Experimental results

B2W (P63/mmc, polycrystal): Approximate solubility limit of Cr in WB2 reactively sintered from the elements at 1800 degC: the Cr share of the metal atoms around which CrB2 starts to appear as a second phase (8 at% dissolves fully; the source puts the limit below this value in its abstract and above it in its text) | measured | value 16 at% of metal atoms